Gap
- Zr2SC: 0 eV
- ZrNi2Sn: 0 eV
- Zr2Ir: 0 eV
- NiZr: 0 eV